Cerium trialuminide is a metallic conductor, and has no gap.

Cu₃Al₂ is a metal, with no gap.

E_g(CsAgSe₄) = 1.63 eV.

AgTh₂ is a metallic conductor, and has no gap.

Cu0.55Ag0.4InTe2 is characterized by a gap of 0.89 eV.

What is the gap of AgLu? It has none, as it is a metal.